The conduction band of YOF lies about 7.2 eV above its valence band. The band gap of Y3Os8B6 is 0 eV, as it is metallic. What is the band gap of YRuO3? It is 0.07 eV. The band gap of YRu4P12 is 0 eV, as it is metallic. Ba2YInTe5 is a semiconductor. Its band gap is around 1.36 eV. Y3Fe5O12 has a 2.8 eV band gap.